What is the bandgap of Pd3B? It has none, as it is a metal.

U2Pd2In is a metallic conductor, and has no bandgap.

For LiPd2Ge, the bandgap is zero.

Bi2Pd is metallic, so its bandgap is 0 eV.